## W0.951La0.049O3 (P21/c, nanostructure, UV-visible absorbance)
Measured results
band gap: 2.52 eV

## Tm2O3 (Ia-3, optical edge (Prokofiev et al. 1996))
Measured results
band gap: 5.4 eV

## Sn2SbS2I3 (Cmcm, powder, diffuse reflectance)
Measured results
band gap: 1.64 eV

## PbFe0.5Nb0.5O3 (Cm, ceramic, perovskite)
Measured results
band gap: 2.67 eV

## Ba0.7Sr0.3O (Fm-3m, film, electron energy loss spectroscopy)
Measured results
band gap: 4.3 eV

## TiO2 (C2/m, nanostructure, monoclinic TiO2(B), UV-Vis diffuse reflectance)
Measured results
band gap: 3.28 eV

## Bi4O7 (P-1, powder, UV-vis diffuse reflectance)
Measured results
band gap: 1.82 eV

## FeTe2 (Pnnm, electrical transport)
Measured results
band gap: 0.35 eV